Al (Fm-3m, 298 K): Highest Ag content tested in solid solution in fcc Al, up to which the cubic lattice spacing at 25 °C shows no measurable change from that of pure Al (alloys with 2.7 and 6.0 at.% Ag agree with pure Al to about 0.0001 Å) by measurement -> value 6 at.% Ag